Values from experiment

compound	value (experimental) [kcal/mol H]
Sr (Im-3m): Enthalpy of solution of hydrogen in strontium metal, per mole of H atoms, relative to H2 gas (negative means exothermic; uncertainty 1.2 kcal/mol), from hydrogen pressure-composition isotherms at 973 to 1173 K	-14.3